LaFe₂As₂
Band gap: 0 eV

FeC₂(SN)₂
Band gap: 3.2 eV

FeSb₂Te
Band gap: 0.27 eV

triiron tetraselenide (Fe₃Se₄)
Band gap: 0 eV